{"formula": "FeSi (P213, film, 11 nm, (111) face, 7 K): Mean ferromagnetic moment per Fe (+0.4/-0.6) in the top 0.35 nm of an 11 nm FeSi(111) film capped with MgO, at 7 K in 1 T; the rest of the film carries no moment", "source": "measured", "value [muB per Fe]": 2.1}